SnSe0.7Te0.3 (Eg = 0.64 eV) is a semiconductor. Tl2Sn(AsSe3)2 possesses a bandgap of about 1.08 eV. What is the bandgap of Li4CdSn2S7? It is 2.59 eV. The valence and conduction bands of Cs2SnCl5.6Br0.4 are separated by 3.87 eV.